Some typical values of the band-gap energy are 3.91 eV for Li6PS5I, 1.7 eV for antimony selenide iodide (SbSeI), 6.1 eV for rubidium iodide (RbI), 2.0 eV for BiOBr0.875I0.125, 2.92 eV for AgH3C4IN, 3.96 eV for stannic iodate, 4.02 eV for potassium iodate, 2.37 eV for mercury(I) iodide (HgI), 4.1 eV for Tm(IO3)3 and 1.49 eV for iridium triiodide (IrI3).